The accepted value for the bandgap of barium chromate(VI) is approximately 2.63 eV.

Ba3Lu4O9 possesses a bandgap of approximately 5.64 eV.

With a bandgap of 1.42 eV, Ag2BaSnSe4 is a semiconductor.

BaHfN2 is a semiconductor with a bandgap of 2.17 eV.

BaScCuS3's bandgap is about 2.06 eV.

Cu2BaGeS4 is a semiconductor. Its bandgap is about 2.49 eV.